compound, source, elastic constant C11 [GPa]
"LiF (Fm-3m, 300 K)", measured, 108.6
Cr2O3 (R-3c), measured, 374
Au (Fm-3m), measured, 190
"V (Im-3m, 298 K)", measured, 230.9
GeO2 (P3121), measured, 64
Si3N4 (P63), measured, 433
Lu (P63/mmc), measured, 86.23
"ZrW2O8 (P213, alpha, cubic, 300 K)", measured, 127.6
"Ni3.04Al0.88Ta0.08 (Pm-3m, 5 K)", measured, 238
CdSe (P63mc), measured, 74.1
LaF3 (P-3c1), measured, 180
AgGaSe2 (I-42d), measured, 80.1
SiO2 (P41212), measured, 59.4
"UCoAl (P-62m, hexagonal ZrNiAl-type, 200 K)", measured, 138
Bi (R-3m), measured, 63.22
Y3Al5O12 (Ia-3d), measured, 333.2
"LiTaO3 (R3c, 296 K)", measured, 233.3
"KCl (Fm-3m, 300 K)", measured, 40.32
CsCaF3 (Pm-3m), measured, 102
Mn0.92Al0.92Ni2.16 (Pm-3m), measured, 164
"CaWO4 (I41/a, 300 K)", measured, 143.9
Fe4.94Ni7.06 (Fm-3m), measured, 224
Fe0.105Ni0.895 (Fm-3m), measured, 252
InAs (F-43m), measured, 83.3
Fe0.99Mg0.01CO3 (R-3c), measured, 229
CaF2 (Fm-3m), measured, 164
"TeO2 (P43212, 0 K)", measured, 59.5
"ZrB2 (P6/mmm, 300 K)", measured, 567.8
"BP (F-43m, film)", measured, 315
"NaF (Fm-3m, 298 K)", measured, 97.3
GaAs (F-43m), measured, 120
MnO (Fm-3m), measured, 223